What is the gap of Rb2InP2S7? It is 3.23 eV. Indium monosulfide (InS) is a semiconductor. Its gap is approximately 1.9 eV. How wide is the gap in indium monoarsenide? It's approximately 0.36 eV. Cadmium thioindate (CdIn2S4) is a semiconductor whose gap is 2.28 eV. CuInS0.8Se1.2 is a semiconductor. Its gap is around 1.09 eV. In3Sn has no gap: it is a metal.